| Compound | E_g (eV) |
|---|---|
| CuGaS0.5Se1.5 | 1.87 |
| CsPbPSe4 | 2.08 |
| Pb0.83Sn0.17Se | 0.11 |
| La2Co2Se2O3 | 1.4 |
| PbTe0.6Se0.35S0.05 | 0.31 |
| CuInS0.8Se1.2 | 1.09 |